MnF2
Band-gap energy: 9.0 eV

C28H20F4N6
Band-gap energy: 0.81 eV

Ag2F
Band-gap energy: 0 eV

K3WO3F3
Band-gap energy: 4.3 eV

Sr2F2Bi0.667S2
Band-gap energy: 1.85 eV

SrCuSF
Band-gap energy: 3.1 eV

SbF3
Band-gap energy: 4.3 eV

Bi7O5F11
Band-gap energy: 4.05 eV

KF
Band-gap energy: 10.8 eV

TiOF2
Band-gap energy: 2.97 eV